Q: What ordered moment has been measured for TbSb (Fm-3m, at a low temperature, by neutron diffraction, for Tb)?
A: 8.2 μB.